Measured properties

compound	band gap (experimental) [eV]
InAs (F-43m)	0.36
BiAgOSe (P4/nmm, powder, optical characterization)	0.96
LaF3 (P-3c1, at an unstated temperature)	11.2
LiBa2GaS4 (P21/m, diffuse reflectance)	3.54